Band gap
- Cu₃O₄V: 1.17 eV
- yttrium orthovanadate: 3.7 eV
- VN0.80: 0 eV
- ytterbium vanadate: 3.79 eV